BiPdSe has no energy gap: it is a metal.

The energy gap of BaHgGeSe4 is around 2.49 eV.

Cu2BaSnSe4 and Ag0.5Ga0.5Ge0.5Se2 have energy gaps of 1.72 and 1.86 eV, respectively.

The accepted value for the energy gap of CsHgYSe3 is 2.54 eV.

E_g(InSbSe3) = 1.1 eV.

Another example is KCeSe4, with an energy gap of approximately 1.59 eV.

With an energy gap of around 2.53 eV, LaS0.813Se0.187F is a semiconductor.

Cd3Se3O10 exhibits an energy gap of around 4.39 eV.

Consider K2Cd(SeO3)2, which has an energy gap of 4.77 eV.